{"formula": "AlP3O9 (I-43d, powder, at 589 nm)", "source": "experimental", "refractive index": 1.545}